La2NiO4 has a band gap of approximately 4.0 eV.

Consider Ne, which has a band gap of approximately 21.58 eV.

NdGaO3 is known to have a band gap of approximately 3.8 eV.

NdFeO3 is a semiconductor whose band gap is around 2.06 eV.

Nd2O3 is a wide-gap material. Its band gap is 4.6 eV.

E_g(NdInO3) = 4.13 eV.

The valence and conduction bands of Nd2S3 are separated by about 2.65 eV.

Consider Lu0.5Nd0.5VO4, which has a band gap of 3.65 eV.

E_g(Nd2Se3) = 1.6 eV.

For Nd2SO2, the band gap is 4.28 eV.